The valence and conduction bands of ScCuCa0.05O2 are separated by 3.93 eV. Hf3Co(CuS4)2 is characterized by a bandgap of 0.22 eV. $E_g$(CuBiS2) = 1.65 eV. The bandgap is 3.2 eV in Cu2PHO5, against 1.59 eV in copper germanium sulfide (Cu2GeS3). For cuprous telluride (Cu2Te), $E_g$ = 1.04 eV.